CsSnIBr₂
Gap: 1.65 eV

C₄H₁₉Cs₁₉Hg₇N₄Se₁₉
Gap: 2.1 eV

C (diamond)
Gap: 5.47 eV

Y₂FeC₄
Gap: 0 eV

WC
Gap: 0 eV

LuC₂
Gap: 0 eV

PuB₂C
Gap: 0 eV

B₄C
Gap: 2.09 eV

CeMo₂Si₂C
Gap: 0 eV

CeRh₃C
Gap: 0 eV